CaPd2As2 is a metal, with no band gap. Ta3Pd3Te14 is a metal, with no band gap. For Pd3Ag2S, the band gap is zero. Pb2Pd has a band gap of 0 eV. It is a metal. YPd2B2C is a metal (E_g = 0 eV). La3Pd4Si4 is a metal (E_g = 0 eV). For CePdIn, the band gap is zero. Nb2PdS5 is a metallic conductor, and has no band gap. The conduction band of K2PdC2 lies around 2.55 eV above its valence band. What is the band gap of CePd2Ga? It has none, as it is a metal.